Band gap
- LaBiSSeO: 0.5 eV
- Nb3Se5Cl7: 1.49 eV
- LiInSe2: 2.86 eV
- In4Se3: 0.65 eV
- Cu1.96Zn0.99Ge0.28Si0.74Se4: 1.86 eV
- CuIn0.88Ga0.12Se2: 1.02 eV